Li₂CdGeS₄ is a wide-gap material with a band gap of about 3.15 eV.

URh₂Ge₂ is metallic, so its band gap is 0 eV.

Take the band gap of Gd1.05Sc0.95Se3 to be 1.2 eV.

Gd₃Ga₅O₁₂ has a 5.7 eV band gap.

PbGd₂Te₄ possesses a band gap of 0.46 eV.

E_g(GdBi₂ClO₄) = 2.34 eV.

It takes about 5.87 eV to lift an electron across the band gap of Gd₃Al₅O₁₂.

GdSF's band gap is approximately 2.53 eV.

CsZnGdTe₃'s band gap is 2.12 eV.

Gd₂CuO₄ is a semiconductor whose band gap is 1.41 eV.